Tl4SiSe4 is a semiconductor whose band gap is around 1.7 eV.

Ag2BaSnSe4 ($E_g$ = 1.42 eV) is a semiconductor.

Na2GeSe3 is a semiconductor. Its band gap is about 2.6 eV.

It takes about 1.57 eV to lift an electron across the band gap of Ag2BaGeSe4.

The valence and conduction bands of BaFe1.79Se3 are separated by approximately 0.3 eV.

Cu1.97Zn0.98Ge0.09Si0.93Se4 is a semiconductor with a band gap of 2.04 eV.

ReSeS possesses a band gap of 1.39 eV.

How wide is the band gap in K2Zn3Se4? It's 3.0 eV.

Another example is ZnLa2Se4, with a band gap of approximately 1.86 eV.

Sb2Se1.5Te1.5 is characterized by a band gap of 0.09 eV.